| Crystal | E_g (eV) |
|---|---|
| W₂Zr | 0 |
| lanthanum tungsten nitride | 1.2 |
| CsZn0.25W1.75O6 | 3.5 |
| tricalcium tungstate | 3.6 |
| Pr₃WO₆Cl₃ | 3.34 |
| xenon (Xe) | 9.3 |
| Y₅Ge₃ | 0 |
| YMo₆S₈ | 0 |
| Bi1.5Sb0.5YO4Cl | 2.1 |
| YCr₆Ge₆ | 0 |